The forbidden gap of NbBe12 is 0 eV, as it is metallic.

Be is a metallic conductor, and has no forbidden gap.